Some typical values of the band gap are 2.54 eV for Li2In2SiSe6 and 0.61 eV for InAs0.76P0.24.